Experimental results

Q: What unit cell has been measured for Cs2SiP4H2O14 (P-1)?
A: 14.38 Å³ per atom.

Task: give the experimental result for Sn (I4/mmm).
Answer: unit cell a = 3.182 Å, c = 5.831 Å, 29.51 Å³ per atom

Q: What unit cell has been measured for TeH12C4Se2Cl4 (P21/c, 100 K)?
A: 14.16 Å³ per atom.

Q: What unit cell has been measured for PH11C2N2O4 (P21/c, 293 K)?
A: 8.16 Å³ per atom.